The energy gap of CsYSiS4 is about 3.8 eV. The energy gap of Ca3SiO is 0.87 eV. For Tb2Mo3Si4, the energy gap is zero. With an energy gap of around 3.5 eV, MnSiN2 is a wide-gap material. Consider MgSiO3, which has an energy gap of approximately 8.8 eV. How wide is the energy gap in Ba3SiO? It's 0.62 eV.